Laboratory data

[experimental] TiSCl6O (P-1, 140 K): unit cell = a = 6.179 Å, b = 7.675 Å, c = 10.714 Å
[experimental] Cs2GeF6 (Fm-3m): unit cell = a = 8.99 Å, 20.18 Å³ per atom
[experimental] Ca3.23Sm0.77Bi3 (I-43d, cubic anti-Th3P4, 200 K): unit cell = a = 9.589 Å
[experimental] YTl3 (Pm-3m): unit cell = a = 4.68 Å, 25.63 Å³ per atom
[experimental] C22H24S4 (P-1, 293.1 K): unit cell = a = 10.701 Å, b = 15.76 Å, c = 6.242 Å
[experimental] Ge0.6Sn0.4Bi2Te4 (R-3m, 300 K): unit cell = a = 4.351 Å, c = 41.332 Å
[experimental] CeFeW3O12 (P-1): unit cell = 13.14 Å³ per atom
[experimental] NaNdTiO4 (P4/nmm): unit cell = a = 3.755 Å, c = 12.848 Å
[experimental] Ba2B5ClO9 (Pnn2, 293 K): unit cell = a = 11.583 Å, b = 11.636 Å, c = 6.682 Å, 13.24 Å³ per atom
[experimental] SrHgPb (P63mc): unit cell = a = 4.995 Å, c = 8.172 Å
[experimental] CePd2Sn2 (P4/nmm, polycrystal): unit cell = a = 4.554 Å
[experimental] Bi0.5Sb1.5Te3 (R-3m, rhombohedral Bi2Te3-type (tetradymite), hexagonal setting, 300 K): unit cell = a = 4.301 Å, c = 30.501 Å
[experimental] Li2MgTiO4 (Fm-3m): unit cell = a = 4.159 Å
[experimental] SrTaO2N (I4/mcm, 298 K): unit cell = a = 5.706 Å, c = 8.082 Å
[experimental] LuPd2Sn (Fm-3m, powder): unit cell = a = 6.644 Å
[experimental] PbTe (Fm-3m): unit cell = a = 6.466 Å
[experimental] Mn(AsO3)2 (P-31m, powder): unit cell = a = 4.796 Å, c = 4.692 Å
[experimental] C10H9IO2S (P-1, 298 K): unit cell = 11.92 Å³ per atom
[experimental] SrPdMg2 (Cmcm): unit cell = c = 8.205 Å
[experimental] In2VO5 (Pnma, powder, orthorhombic, 290 K): unit cell = a = 7.226 Å, b = 3.466 Å, c = 14.825 Å
[experimental] C7H9O3 (P-1, 296 K): unit cell = 8.98 Å³ per atom
[experimental] K2PdF6 (P-3m1): unit cell = a = 5.717 Å, c = 4.667 Å
[experimental] EuTiO3 (I4/mcm, powder, tetragonal perovskite, 100 K): unit cell = a = 5.519 Å, c = 7.816 Å
[experimental] Ir (Fm-3m, fcc): unit cell = a = 3.838 Å